The conduction band of CuAlCl4 lies approximately 4.39 eV above its valence band. AlNb2 is a metal, with no band gap.